Values from experiment

Ca2Os2O7 (Imma, weberite, orthorhombic, optical reflectance, 20 K) by measurement -> band gap 0.24 eV
CsYCdSe3 (Cmcm, (001) face, single-crystal optical absorption) by measurement -> band gap 2.54 eV
Cs2SnIBr5 (Fm-3m, optical absorption edge) by measurement -> band gap 2.36 eV
GaN0.92Sb0.08 (P63mc, film, UV-Vis Tauc plot) by measurement -> band gap 1.5 eV